Values from experiment

## AgTe4Au (P2/c, roughly, to a monoclinic P2/m structure, at 300 K, by x-ray diffraction under pressure, on a natural single crystal)
Experimental results
transition pressure: 5 GPa

## NaYbSe2 (R-3m, roughly, to a P-3m1 structure, by x-ray diffraction, on a powder)
Experimental results
transition pressure: 11 GPa

## MgH6CO6 (P21/c, to a phase of the same symmetry with tilted carbonates, at room temperature, by x-ray diffraction, on single crystals and powder)
Experimental results
transition pressure: 2.4 GPa

## BiSe (P-3m1, roughly, to a mixture of orthorhombic Cmcm and Pnma structures, at room temperature, by x-ray diffraction, on a powder)
Experimental results
transition pressure: 8 GPa

## BaH2 (Pnma, to the hexagonal Ni₂In type)
Experimental results
transition pressure: 1.6 GPa

## ScVO4 (I41/amd, to the scheelite type, at room temperature, by x-ray diffraction, on a powder)
Experimental results
transition pressure: 8.7 GPa